## Ba3V4O13 (C2/c, polycrystal)
Lab-measured results
static permittivity: 9.6

## Pb0.92Mg0.08TiO3 (P4mm, film)
Lab-measured results
static permittivity: 91.8